compound & method & value [Cr fraction x] \\
\hline
MnPt3 (Pm-3m, film, 295 K): Cr fraction x in (111)-textured Mn1-xCrxPt3 films at and above which the magnetic easy axis was found perpendicular to the film at room temperature. The easy axis is in the plane for MnPt3 (x = 0), and perpendicular anisotropy rises as Cr replaces Mn; the net magnetisation is also nearly zero near x = 0.58 & experiment & 0.58 \\